Barium chromate(VI) possesses a band gap of approximately 2.63 eV. Cu2BaSiSe4 possesses a band gap of approximately 2.62 eV. What is the band gap of Ba5Nb4O15? It is about 3.8 eV. With a band gap of 2.02 eV, BaCu3InS4 is a semiconductor. Li2BaSnS4 has a 3.07 eV band gap. Ba3GeS5 (E_g = 3.0 eV) is a semiconductor.